MnSe's band gap is 2.5 eV.

MnAl₆ is a metal ($E_g$ = 0 eV).

MnTe is a semiconductor with a band gap of 1.3 eV.

Another example is Zn0.25Mn0.75Ga2Se4, with a band gap of 2.52 eV.

What is the band gap of Mn₂O₃? It is about 0.45 eV.

Cu₂MnSnS₄ is a semiconductor whose band gap is about 1.59 eV.